The bandgap is 1.04 eV for dicopper telluride, 1.2 eV for CuTe2Cl, 0.6 eV for YCuTe2, 1.82 eV for CuGa3Se5, 2.21 eV for CuAl0.5Ga0.5Se2 and 1.7 eV for Cu2PbO2.